Band gap
- EuIr₂Si₂: 0 eV
- Cu2.07Zn1.06Ge0.86Si0.10Se4: 1.36 eV
- CePd₂Si₂: 0 eV
- CaSiN₂ (orthorhombic): 4.16 eV